{"formula": "Sm2MnNiO6 (P21/c, polycrystal, 5 K)", "source": "lab-measured", "saturation moment per atom [μB]": 0.556}
{"formula": "Mn1.6Fe1.4Sn (P63/mmc, 5 K)", "source": "lab-measured", "saturation moment per atom [μB]": 1.217}
{"formula": "SrFeO3 (Pm-3m, 4 K)", "source": "lab-measured", "saturation moment per atom [μB]": 0.7}
{"formula": "Na3Fe(PO4)2 (C2/c, powder, 1.4 K)", "source": "lab-measured", "saturation moment per atom [μB]": 0.375}
{"formula": "MnCo1.25Fe0.75Ge (Fm-3m, 5 K)", "source": "lab-measured", "saturation moment per atom [μB]": 1.067}
{"formula": "Fe2CuAl (F-43m, polycrystal, 5 K)", "source": "lab-measured", "saturation moment per atom [μB]": 0.825}
{"formula": "LaCoPO (P4/nmm, powder, layered RMXO-type oxide)", "source": "lab-measured", "saturation moment per atom [μB]": 0.07375}
{"formula": "Zn0.08Fe2.83O4 (Fd-3m, nanostructure, inverse spinel, 5 K)", "source": "lab-measured", "saturation moment per atom [μB]": 0.6266}